The accepted value for the band gap of Cu₆Si₆O₂₄H₁₂ is 3.8 eV. What is the band gap of BaSi₂O₂N₂? It is about 6.6 eV. KYbSiS₄ is a semiconductor whose band gap is 2.34 eV. Si₄P₄Ru (E_g = 1.9 eV) is a semiconductor. Ba₈Si₄₆ is a metallic conductor, and has no band gap. B₆Si's band gap is approximately 0.5 eV. What is the band gap of GdPt₃Si? It has none, as it is a metal. Mn0.47Zn0.53SiN2 (E_g = 3.8 eV) is a wide-gap material. NaAlSi is a metal, with no band gap. Iron thiosilicate (Fe₂SiS₄) is a semiconductor with a band gap of approximately 1.54 eV.